Table 7. Gap of some solids
Material	Eg (eV)
La₂Ni₂In	0
LaSi₁₀	0